## PbS (Fm-3m, polycrystal): Approximate melting temperature of rock-salt PbS under a pressure of about 25 kbar, where the melting curve flattens just below the 26 kbar transition to the orthorhombic phase (the temperature itself, not a shift; up from 1115 °C at 1 atm)
Measured results
value: 1315 degC

## TiCdO3 (R-3, powder): Heating temperature at which ilmenite (R-3) CdTiO3 converts to the orthorhombic perovskite (Pnma, reported as Pbnm) at ambient pressure. Ilmenite is the low-temperature form; this is an observed conversion on heating, not a reversed equilibrium temperature
Measured results
value: 1000 degC

## LaNbO4 (C2/c, polycrystal): Temperature of the ferroelastic transition from monoclinic fergusonite (below) to tetragonal scheelite (above) in LaNbO4 with 15% of Nb replaced by Sb; about 500 °C without Sb
Measured results
value: 254 degC

## VO2 (P42/mnm, film): Temperature below which metallic rutile VO2 orders into the V-V dimerised monoclinic semiconductor (mean of heating and cooling), with 4.3% of V replaced by Ge; raised from 66.3 °C in the undoped film
Measured results
value: 75.8 degC

## TiPt (Pmma): Austenite start temperature (orthorhombic B19 to cubic B2, on heating) of TiPt with 10% of the Pt replaced by Co (Ti50Pt45Co5), down from 1000 degC in undoped TiPt
Measured results
value: 959 degC

## Li (Im-3m): Monotectic temperature of the Li-Na system: the temperature, lowered from pure lithium's melting point, at which solid bcc Li freezes out of Na-saturated liquid lithium (97.0 mol% Li, 3.0 mol% Na; this is the liquid's composition, not the solid's)
Measured results
value: 170.75 degC

## Ti3Al (P63/mmc, polycrystal): Temperature at which Al-rich D019-ordered Ti3Al, coexisting with TiAl, transforms to disordered hcp alpha, with 4.9 at% Nb in the alloy (Ti-44.3Al-4.9Nb); 1137 C without Nb
Measured results
value: 1143 degC

## Sn (Fd-3m): Onset temperature on heating of the grey (alpha, diamond) to white (beta) tin transformation in tin alloyed with a nominal 0.5 wt% Cu (0.93 at%; the share dissolved in the lattice was not measured). Pure tin gave 34.4 degC in the same study, so there is no shift within the 1.7 degC error. It is a heating onset, not the equilibrium temperature
Measured results
value: 36.3 degC

## HgS (F-43m): Temperature above which HgS and ZnS are found to be completely miscible as zinc-blende Hg1-xZnxS (0<x<1); on cooling below it the solid solution breaks up into two cubic solutions or into Zn-bearing metacinnabar plus cinnabar
Measured results
value: 350 degC

## LaNbO4 (I41/a, polycrystal, 91% dense): Ferroelastic transition temperature (tetragonal scheelite above, monoclinic fergusonite below) of LaNbO4 with 20% of Nb replaced by Ta and 2% of La by Sr; Ta raises it from about 500 degC in pure LaNbO4
Measured results
value: 634 degC

## AlFe3 (Fm-3m, polycrystal): Rise of the D03-to-B2 chemical order-disorder temperature of Fe3Al when 5 at% Cu (of all atoms) replaces Fe, against binary Fe-Al of the same Al content (25 to 30 at% Al). Positive means Cu raises it. Approximate; the maximum, at 26.5 at% Al, goes from 551.4 degC (earlier work on the binary) to about 566 degC
Measured results
value: 15 degC

## VO2 (P42/mnm, film): Rutile-to-monoclinic (metal-to-insulator) transition temperature on cooling of VO2 with 2 at% La replacing V (undoped film: 57.1 degC)
Measured results
value: 54.2 degC